lanthanum(III) selenide
Bandgap: 2.3 eV

PbS0.5Se0.5
Bandgap: 0.33 eV